The band gap of YNi5 is 0 eV, as it is metallic.

YCrB4 has a 0.2 eV band gap.